TiSi₂ is a metal, with no band gap. Sm₂Ti₂O₇ possesses a band gap of approximately 3.5 eV. For Ti₃S, the band gap is zero. What is the band gap of Sr₂TiO₃F₂? It is 3.36 eV. For CsTi0.5W1.5O6, the band gap is 3.5 eV. TiSi is a metal, with no band gap. SrTiO₃ exhibits a band gap of 3.2 eV. Ti0.995V0.005O2 and MgTiO₃ have band gaps of 3.21 and 3.7 eV, respectively. K₂Ti₄O₉ (Eg = 3.54 eV) is a wide-gap material.